Strontium hafnium oxide has a band gap of 6.1 eV.

Ba1.25Sr0.75ZnWO6 (Eg = 3.34 eV) is a wide-gap material.

What is the band gap of SrPd2P2? It has none, as it is a metal.

SrOs4As12 has a band gap of 0 eV. It is a metal.